Some typical values of the energy gap are 4.95 eV for NaH3(SeO3)2, 0 eV for niobium triselenide (NbSe3), 0.6 eV for silver bismuth diselenide, 0.33 eV for Bi2Te2.1Se0.9, 2.5 eV for manganese selenogallate (MnGa2Se4) and 0.3 eV for PbTe0.65Se0.35.